Values from experiment

KInSn2S6 (R-3m, powder, layered SnS2-derived, trigonal, UV-Vis diffuse reflectance, 300 K) by measurement -> band gap 2.17 eV
Cd0.968Cu0.032Te (P63mc, film, UV-Vis absorption) by measurement -> band gap 1.41 eV
NiO (R-3m, optical reflectivity, 4 K) by measurement -> band gap 3.5 eV
Zn0.975Na0.025O (P63mc, doped, wurtzite, UV-visible transmittance and reflectance, 300 K) by measurement -> band gap 3.23 eV
Cd0.989Ag0.011Te (F-43m, film, optical absorption) by measurement -> band gap 1.52 eV
Sn0.52Ge0.48Se (Pnma, nanostructure, diffuse reflectance) by measurement -> band gap 1.03 eV
SnS0.91Se0.09 (Pnma, diffuse reflectance) by measurement -> band gap 1.2 eV
Zn4FeO5 (P63mc, optical absorption) by measurement -> band gap 3.24 eV
UO3 (Fddd, experimental value quoted from Idriss (2010)) by measurement -> band gap 2.38 eV
Ge(SeO3)2 (P21/c, powder, optical diffuse reflectance) by measurement -> band gap 5.27 eV
CsLi0.2W1.8O6 (Fd-3m, diffuse reflectance) by measurement -> band gap 3.5 eV
Al0.507Ga0.493N (P63mc, wurtzite (hexagonal), spectroscopic transmittance/reflectance) by measurement -> band gap 4.43 eV
In2CuAgSe4 (I-42d, optical absorption) by measurement -> band gap 1.14 eV
Gd4Ti(SeO)4 (C2/m, polycrystal, transport gap: twice the Arrhenius activation energy of conductivity below 300 K) by measurement -> band gap 0.38 eV
Cu3N (Pm-3m, film, optical band gap) by measurement -> band gap 1.25 eV
Cu2ZnGeS4 (I-4, optical transmission, 10 K) by measurement -> band gap 2.11 eV
Gd2O2S (P-3m1, nanostructure, 1.6 nm, (001) face, UV-visible diffuse reflectance) by measurement -> band gap 4.7 eV
AlN (P63mc, film, wurtzite, spectroscopic ellipsometry, 300 K) by measurement -> band gap 6.16 eV
Zn4CdS5 (F-43m, 190 nm, optical absorption) by measurement -> band gap 3.25 eV
LaCoO3 (R-3c, at an unstated temperature, by optical conductivity) by measurement -> band gap 0.3 eV
Sn0.99Zn0.01S2 (P-3m1, doped, hexagonal layered, UV-vis absorption) by measurement -> band gap 2.19 eV
PbTe (Fm-3m, powder, diffuse reflectance) by measurement -> band gap 0.29 eV
Ga4Ge(PbS3)4 (P-421c, optical absorption edge) by measurement -> band gap 2.28 eV
Sb2S2.58Se0.42 (Pnma, orthorhombic stibnite-type alloy, UV-vis-NIR transmission) by measurement -> band gap 1.53 eV
Y4O4Se2.83 (Cmcm, diffuse reflectance) by measurement -> band gap 1.28 eV
Ga0.78In0.22As0.20Sb0.80 (F-43m, zincblende, photoluminescence (FTIR), 300 K) by measurement -> band gap 0.49 eV
VCl3 (R-3, film, 1 layer, scanning tunnelling spectroscopy, 4.3 K) by measurement -> band gap 2.08 eV
Te (P3221, absorption edge fitted with exciton theory, 10 K) by measurement -> band gap 0.33 eV
InAs0.91Sb0.09 (F-43m, zinc blende, magneto-infrared transmission with k.p fit, 5 K) by measurement -> band gap 0.32 eV
CaTiO3 (Pnma) by measurement -> band gap 3.4 eV
AgSbSe2 (Fm-3m, optical absorption) by measurement -> band gap 0.64 eV
LiNb0.25Ta0.75O3 (R3c, diffuse reflectance) by measurement -> band gap 4.18 eV